Band gap
- SnS1.4Se0.6: 1.65 eV
- Cu3SbSe4: 0.31 eV
- SnS0.34Se1.66: 1.41 eV
- Sc2Se3: 2.13 eV
- Sn3Se5S: 1.41 eV
- RbHfCuSe3: 1.2 eV